HfSi2 is metallic, so its energy gap is 0 eV.

Si0.068Ge0.916Sn0.016 and Zn2SiO4 have energy gaps of 0.71 and 5.4 eV, respectively.

MgY6Si2S14 is a semiconductor. Its energy gap is 2.26 eV.

What is the energy gap of Lu2Si2O7? It is about 7.15 eV.

UAl2Si2 is a metal ($E_g$ = 0 eV).